Consider Sr₂InO₃CuS, which has a band gap of around 2.29 eV. Take the band gap of Ba₂BiInS₅ to be 1.55 eV. $E_g$(CuIn₅Se₈) = 1.32 eV. PrAg₂In is a metallic conductor, and has no band gap.